Going from InCuSnS4 to BaCu3InS4, the band gap rises from 1.52 eV to 2.02 eV.

Another example is In1.6Ga0.4HgSe4, with a band gap of around 1.69 eV.

How wide is the band gap in Cd3In2Te6? It's 1.16 eV.

Ba3In2O5Cu2S0.5Se1.5 has a band gap of 1.44 eV.

It takes 1.1 eV to lift an electron across the band gap of InSbSe3.